Table 5. Bandgap of some solids
Material	E_g (eV)
UMn2Ge2	0
Pb0.6Ge0.4Se	0.4
Y6Ge2.5S14	1.71
LiGe2N3	4.16